How wide is the gap in TlInSe2? It's 1.21 eV. The valence and conduction bands of Ba2InO3F are separated by 4.28 eV. The gap of Ga0.877In0.123As0.112Sb0.888 (0.58 eV) is narrower than that of HgIn2Se4 (1.45 eV). Eg(Ga0.2In1.8Se3) = 1.98 eV. The gap of NaInS1.5Se0.5 is 2.89 eV. The gap in Ba2BiInS5 amounts to around 1.55 eV. In(PO3)3 is an insulator. Its gap is 5.6 eV. What is the gap of InMo6Se8? It has none, as it is a metal. The conduction band of In0.821Ga0.179As lies about 0.54 eV above its valence band.